Table 8. Gap of some solids
Material	Eg (eV)
Sr2CrNbO6	2.36
tricalcium divanadate (Ca3V2O8)	3.55